- MgO (Fm-3m, by optical reflectance): exciton binding (measured) 0.08 eV